Ta (P42/mnm, film, 295 K) by measurement -> resistivity 173 μΩ cm
Cu0.04PdTe2 (P-3m1, doped, CdI2 type, Cu intercalated, 300 K) by measurement -> resistivity 51.4 μΩ cm
YPd2Pb (Fm-3m, polycrystal, 300 K) by measurement -> resistivity 74.38 μΩ cm
ZrTe3 (P21/m, 300 K) by measurement -> resistivity 100 μΩ cm
Ni (Fm-3m, 300 K) by measurement -> resistivity 7.5 μΩ cm
TaSe2 (P63/mmc, film, in the basal plane, 295 K) by measurement -> resistivity 190 μΩ cm
AlBMo (Cmcm, 300 K) by measurement -> resistivity 64 μΩ cm
LaCrSb3 (Pbcm, along c, 300 K) by measurement -> resistivity 105 μΩ cm
BaVO3 (P-3m1, 5-layer polytype, 295 K) by measurement -> resistivity 13000 μΩ cm
U3Ni3Sn4 (I-43d, 300 K) by measurement -> resistivity 394 μΩ cm
NbC0.964 (Fm-3m, 293 K) by measurement -> resistivity 49.1 μΩ cm
Ho(FeGe)2 (I4/mmm, in the basal plane, 300 K) by measurement -> resistivity 260 μΩ cm
Ru (P63/mmc, polycrystal, 273 K) by measurement -> resistivity 7.1 μΩ cm
DyBi (Fm-3m, 300 K) by measurement -> resistivity 40.2 μΩ cm
ZrB2 (P6/mmm, polycrystal, 99% dense, 298 K) by measurement -> resistivity 6.36 μΩ cm
CoSn (P6/mmm, along c, 295 K) by measurement -> resistivity 4.5 μΩ cm
Nb0.15Mo0.35Ta0.15W0.35 (Im-3m, film, bcc solid solution, 300 K) by measurement -> resistivity 37 μΩ cm
MoTe2 (P21/m, 295 K) by measurement -> resistivity 440 μΩ cm
Ga2Mo2C (P63/mmc, polycrystal, 295 K) by measurement -> resistivity 52.5 μΩ cm